Going from MnCd4Te5 to Cd2Hg2Br2S2, the forbidden gap rises from 1.72 eV to 2.41 eV.

The conduction band of Cd12Ge17B8O58 lies approximately 4.27 eV above its valence band.

CdLa2S4 is known to have a forbidden gap of 2.6 eV.

It takes around 1.66 eV to lift an electron across the forbidden gap of Cd0.95Mn0.05Te.

The accepted value for the forbidden gap of Cd0.37Zn0.63Se is around 2.23 eV.

Cd2Re2O7 is a metal (E_g = 0 eV).

How wide is the forbidden gap in cadmium difluoride (CdF2)? It's around 8.0 eV.

Cadmium diphosphide exhibits a forbidden gap of 2.02 eV.

Take the forbidden gap of SrCdSnS4 to be 2.05 eV.